For Li2BaGeS4, the band gap is approximately 3.66 eV.

ZnGa2GeN4 is known to have a band gap of 3.02 eV.

$E_g$(Na2ZnGe2S6) = 3.25 eV.

GeI2 is a semiconductor with a band gap of 2.59 eV.

For Li4GeS4, the band gap is 4.13 eV.

Pb0.91Ge0.09Se is a narrow-gap material whose band gap is about 0.28 eV.

Sm(FeGe)2 has a band gap of 0 eV. It is a metal.

The band gap of BaCdGeSe4 is 1.77 eV.

The conduction band of Li2CdGeS4 lies 3.15 eV above its valence band.

MoGe2 has no band gap: it is a metal.